The band gap of GeTa3 is 0 eV, as it is metallic.

GeZr3 is a metallic conductor, and has no band gap.

For RbGaGeS4, $E_g$ = 3.26 eV.

Cu2HgGeS4 is a semiconductor with a band gap of 1.6 eV.

Uranium rhodium germanium (URhGe) is a metal, with no band gap.

It takes 3.5 eV to lift an electron across the band gap of Sr2MnGe2O7.

The valence and conduction bands of Li0.5Zn0.5Ge1.5Ga0.5N3 are separated by 3.27 eV.

How wide is the band gap in Mg2Ge0.2Si0.8? It's approximately 0.79 eV.

$E_g$(BeGeN2) = 4.9 eV.

Cu2EuGeS4 is characterized by a band gap of 2.32 eV.